Table 5. Band-gap energy of some solids
Material	E_g (eV)
Cs2AgBr2I	3.53
AgBr	2.6
Ag8GeS6	1.39
EuAgSeF	2.11
AgLa3GeS7	2.5
NaAg2	0
CsAgSe4	1.63
AgMnO2	1.43
AgLu	0
AgSbS2	1.72